Measured properties

Pt (Fm-3m): Approximate total spread of the surface free energy of Pt over crystal faces at 1200 degC (highest minus lowest); (100) is lowest, (111) slightly higher, and all other faces about equal by measurement -> value 92 erg/cm2